For SmFeO₃, the band gap is 2.06 eV. Bi₄Br₃IO₄ possesses a band gap of 2.02 eV. The accepted value for the band gap of Pb₂MoO₅ is approximately 4.25 eV. For Sm₂CuO₄, the band gap is about 1.2 eV. Ca₅Mg₄(VO₄)₆ (E_g = 2.59 eV) is a semiconductor. For Sb₄Br₂O₅, the band gap is around 3.4 eV. CaLa₂Ti₃O₁₀ (E_g = 3.4 eV) is a wide-gap material. Tl₂Mn₂O₇ is known to have a band gap of 1.6 eV. K0.8Ti1.73Li0.27O4 is known to have a band gap of approximately 3.79 eV. How wide is the band gap in CuFeO₂? It's about 1.5 eV.